Bi0.5Na0.5TiO3 is a wide-gap material with a band gap of 3.3 eV. The conduction band of Na0.2K0.8AsSe2 lies approximately 2.07 eV above its valence band.